CuSbSe2 (Pnma, at 298 K, by electromotive force measurements) was studied experimentally, and its formation enthalpy equals -98.4 kJ/mol.

CoSO4 (Cmcm, powder, 298.15 K) was studied experimentally, and its formation enthalpy equals -888 kJ/mol.

As measured, AgY (Pm-3m) is found to have a formation enthalpy of -53.6 kJ/mol.

YSn2 (Cmcm, give or take 0.043, at room temperature, by calorimetry) was studied experimentally, and its formation enthalpy equals -195 kJ/mol.

As measured, U0.97Ti2.03O6 (C2/m, 298 K) is found to have a formation enthalpy of -2978 kJ/mol.

As measured, Ni3S2 (R32, 298.15 K) is found to have a formation enthalpy of -216 kJ/mol.

Sm2SO2 (P-3m1, powder) was studied experimentally, and its formation enthalpy equals -1747 kJ/mol.

As measured, Ca2ZnN2 (I4/mmm, powder) is found to have a formation enthalpy of -378.9 kJ/mol.